Laboratory data

According to lab measurements, Au (Fm-3m) has a Debye temperature of 165 K.
In the laboratory, Ti3Al (P63/mmc, polycrystal, calorimetric) shows a Debye temperature of 495 K.